Reported measurements

By experiment, one obtains for NaS (P-62m) a unit cell of a = 7.629 Å, c = 5.394 Å.
By experiment, one obtains for Gd0.9Bi0.1FeO3 (Pnma) a unit cell of c = 5.349 Å.
By experiment, one obtains for Mn4FeSi3 (P63/mcm, powder, 300 K) a unit cell of a = 6.888 Å, c = 4.787 Å.
Measurements on Na2GeTeO6 (P-31c) yield a unit cell of a = 5.096 Å, c = 10.633 Å, 11.96 Å³ per atom.